Table 3. Band-gap energy of some solids
Material	$E_g$ (eV)
ZnCu1.6Ag0.4SnSe4	0.95
Cu₃LiSn₂O₆	2.2